Cu0.645Ga0.615Ge0.38S2
Forbidden gap: 2.28 eV

LaGe₂
Forbidden gap: 0 eV